Experimental results

| compound | electronic permittivity, experimental |
|---|---|
| InSe (R3m, layered, in the basal plane) | 7.3 |
| ZnO (P63mc, along c, by spectroscopic ellipsometry) | 3.7 |
| NdGaO3 (Pnma, along a, 295 K) | 4.3 |
| SnO2 (P42/mnm) | 4 |
| Cd3P2 (P42/nmc) | 14 |
| RbBr (Fm-3m) | 2.3 |
| CsLiMoO4 (F-43m, from refractive indices by prism coupling, on a single crystal) | 2.5 |
| BiB3O6 (C2, monoclinic, along b, 300 K) | 2.9 |
| TbScO3 (Pnma) | 4.2 |
| CuO (C2/c, along b) | 5.9 |
| GaSe (P-6m2, in the basal plane) | 7.5 |
| Ga2O3 (R-3c, film, alpha (corundum, rhombohedral), in the basal plane, 300 K) | 3.9 |
| MnO (Fm-3m, 295 K) | 4.9 |
| GeO2 (P42/mnm, in the basal plane) | 4.1 |
| YAlO3 (Pnma, orthorhombic distorted perovskite (Pbnm), along c, 300 K) | 3.7 |
| BN (F-43m) | 4.5 |
| LiIO3 (P63, along c) | 3.1 |
| ZnO (P63mc, in the basal plane, by spectroscopic ellipsometry) | 3.7 |
| Al0.2Ga0.8N (P63mc, in the basal plane) | 4.8 |
| UFe4P12 (Im-3, filled skutterudite, cubic) | 17 |
| EuO (Fm-3m) | 4.5 |